{"formula": "GaSb (F-43m)", "source": "measured", "electron mass [mₑ]": 0.0412}
{"formula": "Si (Fd-3m, a conductivity mass)", "source": "measured", "electron mass [mₑ]": 0.26}